Values from experiment

## Bi4Se3 (R-3m, 763 K): Solubility limit of S in Bi4Se3 at 490 °C: the largest share of the Se that S can replace in single-phase Bi4(Se,S)3, the solid solution running from pure Bi4Se3 up to this limit
Experimental results
value: 45 mol % Bi4S3